Q: What unit cell has been measured for Pt0.903Sb0.097 (Fm-3m)?
A: a = 3.943 Å.

Task: give the experimental result for C3H12BN (P21/c, 93 K).
Answer: unit cell 8.49 Å³ per atom

Q: What unit cell has been measured for CaCrO3 (Pnma, powder)?
A: a = 5.322 Å.

Task: give the experimental result for C8H14NiO12 (P-1, 298 K).
Answer: unit cell 9.01 Å³ per atom

Q: What unit cell has been measured for Sr4P2O (I4/mmm)?
A: a = 4.794 Å.

Task: give the experimental result for Ba2NaIO6 (Fm-3m, powder).
Answer: unit cell a = 8.334 Å

Q: What unit cell has been measured for CsZrCuSe3 (Cmcm, 153 K)?
A: a = 3.903 Å, b = 15.841 Å, c = 10.215 Å, 26.32 Å³ per atom.

Q: What unit cell has been measured for Cu2GeSe3 (Imm2, polycrystal, 295 K)?
A: a = 11.86 Å, b = 3.96 Å, c = 5.475 Å.

Task: give the experimental result for LiMoAsO6 (P21, 298 K).
Answer: unit cell 12.50 Å³ per atom

Task: give the experimental result for H5C5SN (P21/c, 223 K).
Answer: unit cell 10.77 Å³ per atom

Q: What unit cell has been measured for Co0.1Zn0.9Fe2O4 (Fd-3m)?
A: a = 8.442 Å.

Task: give the experimental result for BaSr(MoO4)2 (I41/a).
Answer: unit cell a = 5.48 Å, c = 12.41 Å

Q: What unit cell has been measured for Co2HfSn (Fm-3m)?
A: a = 6.227 Å.

Task: give the experimental result for ReAgH3C2N3O4 (P-1, 296 K).
Answer: unit cell 12.30 Å³ per atom

Task: give the experimental result for Co3S4 (Fd-3m, powder).
Answer: unit cell a = 9.405 Å

Task: give the experimental result for Cu2MoSeO7 (P21/c, 293 K).
Answer: unit cell 13.56 Å³ per atom

Task: give the experimental result for Rh16IrS15 (Pm-3m, cubic miassite type).
Answer: unit cell a = 9.914 Å

Task: give the experimental result for C5H4O2N3Cl (Pnma, 296 K).
Answer: unit cell a = 14.596 Å, b = 6.278 Å, c = 7.302 Å, 11.15 Å³ per atom

Task: give the experimental result for LaNiO2 (P4/mmm, powder, infinite-layer tetragonal, 300 K).
Answer: unit cell a = 3.958 Å, c = 3.363 Å

Q: What unit cell has been measured for CeY (R-3m, 9-layer polytype)?
A: a = 3.652 Å, c = 26.355 Å.

Task: give the experimental result for NiS2C10H8N6 (C2/m, powder, monoclinic layered, 298 K).
Answer: unit cell a = 9.927 Å, b = 10.218 Å, c = 7.228 Å

Task: give the experimental result for Li2.75Fe0.25N (P6/mmm, doped, alpha, hexagonal, 300 K).
Answer: unit cell a = 3.69 Å, c = 3.809 Å

Task: give the experimental result for Bi0.962Er0.038VO4 (I41/amd).
Answer: unit cell a = 7.277 Å, c = 6.441 Å

Task: give the experimental result for Ba2SnO4 (I4/mmm, powder).
Answer: unit cell a = 4.143 Å